| Material | Bandgap (eV) |
|---|---|
| CuPbAsS3 | 1.33 |
| RbPb2Br5 | 3.51 |